The valence and conduction bands of PbVO₃Cl are separated by 2.25 eV.

What is the band gap of CuTeCl? It is about 1.4 eV.

Sb₄Cl₂O₅ possesses a band gap of about 3.4 eV.

Consider Cs3Sb0.26Bi1.74Cl9, which has a band gap of about 2.95 eV.

CeMg has a band gap of 0 eV. It is a metal.

Cs2NaLu0.995Ce0.005Br6 has a 6.46 eV band gap.

$E_g$(Ce₃Sb₄Au₃) = 0.07 eV.

CeCrGe₃ is a metallic conductor, and has no band gap.

Dicerium trioxide (Ce₂O₃) is characterized by a band gap of 2.4 eV.

CeNi is a metallic conductor, and has no band gap.